The valence and conduction bands of Mg₂SiO₄ are separated by approximately 8.7 eV. Mg₃Pb₃TeP₂O₁₄ is characterized by a band gap of approximately 4.96 eV. MgSnN₂ (E_g = 2.3 eV) is a semiconductor. Sr₂MgMoO₆ has a band gap of 2.7 eV.